Take the forbidden gap of As2Se3 to be 2.1 eV.

La4Se3O4 has a 1.89 eV forbidden gap.

Eg(Ag2SnSe3) = 0.81 eV.

For CuAuSe4, the forbidden gap is 0.52 eV.

Take the forbidden gap of EuErCuSe3 to be approximately 1.79 eV.

The conduction band of GaSe lies 2.05 eV above its valence band.

The forbidden gap of Ba2Mo15Se19 is 0 eV, as it is metallic.

The valence and conduction bands of KZrCuSe3 are separated by around 0.9 eV.

For CuGaSe2, Eg = 1.68 eV.

Cd0.56Mg0.44Se exhibits a forbidden gap of 2.7 eV.